Measured properties

When C6H7O2N2Br (Fdd2, 293 K) is measured, the unit cell is a = 20.625 Å, b = 30.408 Å, c = 5.08 Å, 11.06 Å³ per atom.
When Th2Te3MoO13 (P21/c, 293 K) is measured, the unit cell is 14.99 Å³ per atom.
Researchers measured Ce3SnN0.91O0.08 (Pm-3m) and found that its unit cell is a = 5.011 Å.
Researchers measured KBrO3 (R3m) and found that its unit cell is a = 6.006 Å, c = 8.141 Å, 16.95 Å³ per atom.